RuS1.96
Band gap: 1.38 eV

CdSc₂S₄
Band gap: 2.3 eV

Sr₂ScO₃CuS
Band gap: 3.17 eV

Li₂SrSiS₄
Band gap: 3.94 eV